SrP₂ and scandium orthophosphate (ScPO₄) have gaps of 1.3 and 7.2 eV, respectively. Mn₃P is a metal, with no gap. The gap in BaPS₃ amounts to 4.3 eV.